The bandgap is 1.88 eV for Rb2CuCl2Br2, 1.6 eV for cesium hexabromopalladate(IV) (Cs2PdBr6), 2.06 eV for Tl2TeBr6 and 2.22 eV for antimony sulfide bromide (SbSBr).